Gap
- gadolinium aluminium borate (GdAl3(BO3)4): 7.08 eV
- Sr3AlSb3: 0.7 eV